Measured properties

TiS2 (P-3m1, powder): Largest Re fraction x at which RexTi(1-x)S2 made at 1100 C is a single solid solution, with lattice constants unchanged from TiS2 within error; samples with more Re are two-phase by measurement -> value 0.04 Re fraction x of the metal atoms